Task: give the experimental result for Al6Fe (Cmcm).
Answer: unit cell b = 6.492 Å

Q: What unit cell has been measured for TlH10C6Br4N2 (P21/m, 298 K)?
A: 14.99 Å³ per atom.

Task: give the experimental result for PdAsSe (P213).
Answer: unit cell a = 6.092 Å

Task: give the experimental result for CONBr (P212121, 90 K).
Answer: unit cell a = 5.921 Å, b = 7.788 Å, c = 12.68 Å, 18.27 Å³ per atom

Task: give the experimental result for V3Si (Pm-3n, powder, A15 cubic, 300 K).
Answer: unit cell a = 4.724 Å

Task: give the experimental result for Th2CoB10 (Pbam).
Answer: unit cell a = 5.624 Å, b = 11.228 Å, c = 4.185 Å

Task: give the experimental result for LiDy2Br5 (C2/c).
Answer: unit cell 27.33 Å³ per atom

Task: give the experimental result for Bi4O4SeCl2 (I4/mmm, powder).
Answer: unit cell a = 3.9 Å, c = 26.968 Å

Task: give the experimental result for Mn5Si0.3P0.7B2 (I4/mcm, 295 K).
Answer: unit cell a = 5.556 Å, c = 10.465 Å

Q: What unit cell has been measured for Zr2Al0.2Sn0.8C (P63/mmc)?
A: a = 3.345 Å, c = 14.567 Å.

Task: give the experimental result for Ba2NbInO6 (Fm-3m).
Answer: unit cell a = 8.282 Å

Task: give the experimental result for Li2FeSiO4 (Pmn21).
Answer: unit cell a = 6.278 Å, b = 5.351 Å, c = 4.972 Å, 10.44 Å³ per atom

Q: What unit cell has been measured for C10H16O10Zn (P-1, 293 K)?
A: 9.01 Å³ per atom.

Q: What unit cell has been measured for Cu2OSeO3 (P213, powder, cubic P2_13, 10 K)?
A: a = 8.911 Å.

Q: What unit cell has been measured for SbCl3F6 (Cmce, 130 K)?
A: a = 10.553 Å, b = 11.361 Å, c = 12.081 Å, 18.11 Å³ per atom.

Q: What unit cell has been measured for NaH8OsC3N2Cl5O2 (P-1, 100 K)?
A: 13.57 Å³ per atom.

Q: What unit cell has been measured for TaSSe (P63/mmc)?
A: a = 3.37 Å, c = 12.38 Å.

Q: What unit cell has been measured for ThSO (P4/nmm)?
A: a = 3.95 Å, c = 6.74 Å.

Q: What unit cell has been measured for Sb1.42Cr0.58Te3 (R-3m, film)?
A: c = 30.057 Å.

Task: give the experimental result for KWOI4 (P21/c).
Answer: unit cell a = 8.951 Å, b = 14.703 Å, c = 7.766 Å

Q: What unit cell has been measured for C8H4BrF2N (P-1, 100 K)?
A: 12.34 Å³ per atom.

Q: What unit cell has been measured for Ba3In2O5F2 (I4/mmm, powder)?
A: a = 4.18 Å, c = 22.82 Å.

Task: give the experimental result for UTl2Te2O8 (P21/c, 193 K).
Answer: unit cell 18.07 Å³ per atom

Task: give the experimental result for K3BP3H3O12 (C2/c, 293 K).
Answer: unit cell 12.71 Å³ per atom

Task: give the experimental result for GaPt5P (P4/mmm, powder, tetragonal 1-5-1 layered structure, 300 K).
Answer: unit cell a = 3.9 Å, c = 6.856 Å

Task: give the experimental result for C9H8 (Aea2, 298 K).
Answer: unit cell a = 10.625 Å, b = 17.084 Å, c = 7.593 Å, 10.13 Å³ per atom

Q: What unit cell has been measured for Co2TiGe (Fm-3m, L2_1 Heusler, 300 K)?
A: a = 5.819 Å.

Q: What unit cell has been measured for ZrP (Fm-3m)?
A: a = 5.27 Å, 18.30 Å³ per atom.

Task: give the experimental result for BaAsHO4 (P21, 293 K).
Answer: unit cell 14.41 Å³ per atom

Task: give the experimental result for CsCuBi2S4 (Cmc21).
Answer: unit cell a = 4.073 Å, b = 14.212 Å, c = 14.568 Å, 26.35 Å³ per atom

Task: give the experimental result for V2Zn3TePb3O14 (P321, 293 K).
Answer: unit cell a = 8.608 Å, c = 5.186 Å, 14.47 Å³ per atom

Task: give the experimental result for Eu2Ag2ZnAs3 (C2/m).
Answer: unit cell a = 16.427 Å, b = 4.472 Å, c = 11.961 Å